Table 9. Forbidden gap of some solids
Material	Eg (eV)
NaAsS₂	2.23
Cu₄SnS₄	0.92
KAg₂PS₄	2.92
CoC₂(SN)₂	3.2